Platinum is a metal, with no band gap.

For Nb₃Pt, the band gap is zero.

The band gap of U₂PtC₂ is 0 eV, as it is metallic.

The band gap of NiPtSi is 0 eV, as it is metallic.